CdLa₂S₄ is known to have an energy gap of approximately 2.6 eV.

CuIn₅S₈'s energy gap is around 1.3 eV.

The valence and conduction bands of CuHgSCl are separated by around 1.52 eV.

Cd₂GaAgS₄ is characterized by an energy gap of 2.28 eV.